It takes around 8.7 eV to lift an electron across the band gap of lanthanum orthophosphate (LaPO4). It takes 3.0 eV to lift an electron across the band gap of LaGaS2O. Erbium orthochromite is characterized by a band gap of approximately 3.28 eV. The conduction band of tellurium trioxide (TeO3) lies about 3.25 eV above its valence band.